Take the band gap of Cd(InTe₂)₂ to be 1.15 eV. The conduction band of SrCd₂P₂ lies about 1.29 eV above its valence band. The band gap in Zn0.07Cd0.93S amounts to around 2.5 eV. Cadmium phosphide (Cd₃P₂) and cadmium chromium selenide (CdCr₂Se₄) have band gaps of 0.55 and 1.3 eV, respectively. The band gap in Cd3As1.32P0.68 amounts to 0.23 eV.